BaZn2As2 possesses a forbidden gap of 0.23 eV. The conduction band of Th3As4 lies around 0.43 eV above its valence band.